Experimental results

Experiments find that TbNi2Si2 (I4/mmm, polycrystal) has a unit cell of a = 3.952 Å, c = 9.542 Å.

Experiments find that Bi (R-3m) has a unit cell of a = 4.546 Å, c = 11.862 Å, 35.38 Å³ per atom.

Experiments find that H12PdC4N2O10 (P21/c, 298 K) has a unit cell of 9.69 Å³ per atom.

Experiment gives SrMoO3 (Pm-3m, powder, cubic perovskite) a unit cell of a = 3.976 Å.

Experiments find that Mg3TeP2Pb3O14 (P321, 296 K) has a unit cell of a = 8.407 Å, c = 5.216 Å, 13.88 Å³ per atom.

Experiments find that LuNi4P2 (P42/mnm, powder) has a unit cell of a = 7.047 Å, c = 3.583 Å.

Experiments find that Pb2SO5 (C2/m) has a unit cell of 15.61 Å³ per atom.

Experiments find that FeH6C4O6 (P212121, 173 K) has a unit cell of a = 7.86 Å, b = 8.923 Å, c = 8.984 Å, 9.27 Å³ per atom.

Experiments find that YLaNi7 (P63/mmc, hexagonal 2H, Ce2Ni7-type) has a unit cell of a = 5.016 Å, c = 24.36 Å.

Experiment gives TiOs (Pm-3m) a unit cell of a = 3.07 Å, 14.47 Å³ per atom.

Experiment gives Cs3Ba4C3O9F5 (P63mc, 293 K) a unit cell of a = 11.516 Å, c = 7.613 Å, 18.22 Å³ per atom.

Experiment gives Ga0.05V2Al20 (Fd-3m, doped, Mg3Ge2Al18-variant, cubic, 300 K) a unit cell of a = 14.512 Å.